ThC₂ has no band gap: it is a metal. Th₃N₄ possesses a band gap of 1.7 eV.